Li₃TaO₄ ($E_g$ = 4.65 eV) is a wide-gap material. The gap of LiNb0.25Ta0.75O3 is 4.18 eV.